Experimental results

According to lab measurements, Sr0.73Ca0.27TiO3 (I4/mcm, 300 K) has a unit cell of a = 5.492 Å, c = 7.798 Å.
According to lab measurements, CsMgGaF6 (Fd-3m) has a unit cell of a = 10.216 Å.
According to lab measurements, PbFeO3 (Cmcm, powder, charge-ordered orthorhombic perovskite superstructure, 300 K) has a unit cell of a = 7.899 Å, b = 23.468 Å, c = 7.734 Å.
In the laboratory, MgAl2As2H18O18 (P-1) shows a unit cell of 8.80 Å³ per atom.
According to lab measurements, AgBi3S5 (C2/m) has a unit cell of a = 13.305 Å, b = 4.042 Å, c = 16.417 Å.
In the laboratory, La2CuO4 (Cmce, powder) shows a unit cell of b = 13.145 Å.
In the laboratory, NaSbF4 (P21/c) shows a unit cell of 15.83 Å³ per atom.
According to lab measurements, H3CO3 (P21/c, 100 K) has a unit cell of 8.76 Å³ per atom.
According to lab measurements, C5H10PO4N3 (P-1, 295 K) has a unit cell of 9.44 Å³ per atom.
According to lab measurements, Co3Sn2S2 (R-3m) has a unit cell of a = 5.357 Å, c = 13.127 Å, 15.54 Å³ per atom.
In the laboratory, Ti0.95Mg0.05O2 (I41/amd, nanostructure) shows a unit cell of a = 3.79 Å, c = 9.46 Å.
According to lab measurements, C3H3ON (Pca21, 110 K) has a unit cell of a = 18.873 Å, b = 6.521 Å, c = 4.998 Å, 9.61 Å³ per atom.
In the laboratory, Na2Al2Sb3 (P21/c, 293 K) shows a unit cell of 28.07 Å³ per atom.
In the laboratory, NdO (Fm-3m, powder) shows a unit cell of a = 4.994 Å.
In the laboratory, P2Pt (Pa-3) shows a unit cell of a = 5.694 Å, 15.38 Å³ per atom.
In the laboratory, C10H10Br4CoN2 (P21/c, 173 K) shows a unit cell of a = 7.821 Å, b = 20.621 Å, c = 9.692 Å.
According to lab measurements, SrMg6Ga6Se16 (P-6, 300 K) has a unit cell of a = 17.611 Å, c = 7.768 Å, 23.98 Å³ per atom.
In the laboratory, Gd2GaSbO7 (Fd-3m, powder, cubic pyrochlore, Ga/Sb disordered on B site, 300 K) shows a unit cell of a = 10.267 Å.
In the laboratory, AgC4N3 (Ima2, 100 K) shows a unit cell of a = 8.064 Å, b = 9.777 Å, c = 6.279 Å.
According to lab measurements, RbNdS2 (R-3m, powder) has a unit cell of a = 4.189 Å, c = 22.89 Å.
According to lab measurements, CuBi0.98Pb0.02TeO (P4/nmm) has a unit cell of a = 4.042 Å, c = 9.551 Å.
According to lab measurements, CaCrSi4O10 (P4/ncc) has a unit cell of a = 7.377 Å, c = 15.123 Å, 12.86 Å³ per atom.
According to lab measurements, C50H56F4N4S2 (P-1) has a unit cell of a = 7.096 Å, b = 8.053 Å, c = 21.148 Å.
According to lab measurements, C10H22MgN4O16P4 (P-1, 294 K) has a unit cell of 9.42 Å³ per atom.
According to lab measurements, Ce3Al (P63/mmc, polycrystal) has a unit cell of a = 7 Å, c = 5.42 Å.
In the laboratory, C10H8Cl4N2Pt (P-1, 150 K) shows a unit cell of 13.56 Å³ per atom.
According to lab measurements, CaMg5Sb4 (P-3m1) has a unit cell of a = 4.603 Å.
According to lab measurements, RbAlAs2O7 (P-1) has a unit cell of a = 6.241 Å, b = 6.34 Å, c = 8.233 Å.
According to lab measurements, CsB6H6 (Fm-3) has a unit cell of a = 11.281 Å, 13.80 Å³ per atom.
In the laboratory, EuZnPb (Pnma, powder) shows a unit cell of a = 7.966 Å, b = 4.825 Å, c = 8.229 Å.
According to lab measurements, LiPO3 (P21/c) has a unit cell of 11.91 Å³ per atom.
In the laboratory, LaH18C3S3O18F9 (P63/m) shows a unit cell of a = 13.99 Å, c = 7.444 Å, 12.13 Å³ per atom.